The band gap is 2.91 eV in Cs2Ga2S5, against 2.15 eV in Cu0.88Ga0.815Ge0.17S2.

$E_g$(SrGa2Te4) = 0.93 eV.

The band gap of Y4GaSbS9 is approximately 2.06 eV.

UPd2Ga is a metal ($E_g$ = 0 eV).

Consider CdGaInS4, which has a band gap of 2.58 eV.